## BaF2 (Fm-3m): Piezo-optic constant q44 at 3.39 um: the change in inverse optical permittivity (1/n^2) along a [111] uniaxial stress minus that across it, per unit stress, tension positive. Positive means that tension along [111] lowers the index along the axis relative to the transverse one: n_par - n_perp = -(n^3/2) q44 stress
Lab-measured results
value: 0.99 1e-12 Pa^-1